Experiments find that FeCr2S4 (Fd-3m, polycrystal, Hall, 295 K) has a hole mobility of 0.1 cm²/(V s).